Band-gap energy
- Sr2TaInO6: 3.84 eV
- CrTaO4: 2.82 eV
- Dy4O4Se3: 1.32 eV
- Sr5Nb4O15: 4.04 eV
- H2O: 7.4 eV
- Os: 0 eV
- CsOs2O6: 0 eV
- OsS2: 2.0 eV
- B2LuOs: 0 eV
- NpOs2: 0 eV